Table 6. Band-gap energy of some solids
Material	E_g (eV)
CuCr2Se4	0
La2PbSe4	1.26
Ba3Sn0.87Bi2.13Se8	0.79
gallium monoselenide (GaSe)	2.05